Praseodymium ruthenate and RuS1.92 have forbidden gaps of 0.25 and 1.29 eV, respectively.